For Dy₃GaS₆, $E_g$ = 2.8 eV. Lu0.5Dy0.5VO4 exhibits a bandgap of about 3.64 eV.